{"formula": "SiO2 (C2221, along c, 928 K): High-frequency (electronic) permittivity of SiO2 in the beta-quartz form (P6222) at 928 K, with the field parallel to c (extraordinary ray). This is the value for that phase itself, not a difference from C2221 tridymite", "source": "experimental", "value [dimensionless (relative permittivity)]": 2.44}